Band gap
- EuNiGe3: 0 eV
- CuFe2Ge2: 0 eV
- Cu2EuGeSe4: 1.74 eV
- Hg2GeSe4: 1.17 eV
- SrNi2Ge2: 0 eV
- Ge2Sb2Te5: 0.5 eV